Reported measurements

Experiment gives BaIrO3 (C2/c, 6-layer polytype, polycrystal) a unit cell of a = 5.746 Å, b = 9.929 Å, c = 14.343 Å.

Experiments find that Ag3B6IO10 (Pnma, 293 K) has a unit cell of a = 12.757 Å, b = 9.705 Å, c = 8.43 Å, 13.04 Å³ per atom.

Experiments find that SiO2 (P3121) has a unit cell of a = 4.913 Å, c = 5.405 Å, 12.55 Å³ per atom.

Experiments find that Cs3Zr2I9 (P63/mmc) has a unit cell of a = 8.269 Å, c = 19.908 Å, 42.10 Å³ per atom.

Experiment gives TaCoGa (P63/mmc) a unit cell of a = 4.93 Å.

Experiment gives FeH12C4Cl2O4 (P21/c, 100 K) a unit cell of 10.00 Å³ per atom.

Experiments find that YCuPb (P63mc) has a unit cell of a = 4.559 Å, c = 7.333 Å.

Experiments find that SmEuCuS3 (Pnma, powder) has a unit cell of a = 10.42 Å, b = 3.97 Å, c = 12.802 Å.

Experiment gives Cs2MnSe2 (Ibam) a unit cell of a = 7.589 Å, b = 14.323 Å, c = 6.684 Å, 36.33 Å³ per atom.

Experiments find that C5HBrOS (C2/c, 100 K) has a unit cell of 14.72 Å³ per atom.

Experiment gives SnS (Pnma, powder, orthorhombic layered, Pnma setting) a unit cell of a = 11.205 Å, b = 3.988 Å, c = 4.324 Å.

Experiment gives La2Si2O7 (P-1) a unit cell of a = 6.811 Å, b = 6.866 Å, c = 12.502 Å.

Experiments find that ScV6Sn6 (P6/mmm, powder, 295 K) has a unit cell of a = 5.473 Å, c = 9.172 Å.

Experiments find that NH8ZnC3PO6 (P21/c, 297 K) has a unit cell of 9.24 Å³ per atom.

Experiment gives Zn2Te3O8 (C2/c, powder) a unit cell of a = 12.673 Å.

Experiment gives LuNi5 (P6/mmm) a unit cell of a = 4.834 Å, c = 3.969 Å, 13.39 Å³ per atom.